Take the band gap of BaFe1.79Se3 to be about 0.3 eV.

How wide is the band gap in Se (hexagonal)? It's 1.8 eV.

For BaZnSnSe4, the band gap is 1.88 eV.

RbHfCuSe3 has a 1.2 eV band gap.

Cu2ZnGeSe4 exhibits a band gap of about 1.63 eV.

The band gap in Ba3Sc2Ag2Se2O5 amounts to about 2.58 eV.